Forbidden gap
- ytterbium sesquisulfide (Yb₂S₃): 2.38 eV
- Li0.8Zn0.2Ge1.8Ga0.2N3: 3.54 eV